CsCdSmSe3 and CsLa2Ti2NbO10 have band gaps of 2.47 and 3.85 eV, respectively. Cs4MnSb2Cl12 has a 2.98 eV band gap. What is the band gap of Cs2HgSe2? It is 2.9 eV.